For Ta4AlC3, the band gap is zero. TaAl has no band gap: it is a metal. VTa3S6 is a metallic conductor, and has no band gap. Sr2YTaO6 exhibits a band gap of approximately 4.7 eV.